Experimental results

composition, source, electron mass [m_e]
"In3GaAs4 (F-43m, 30 nm, 4.2 K)", measured, 0.039
Cd2SnO4 (Fd-3m), measured, 0.33
"Al2Fe2.7Co0.3Si3 (P-1, 98% dense, 300 K)", measured, 1.5
InP (F-43m), measured, 0.079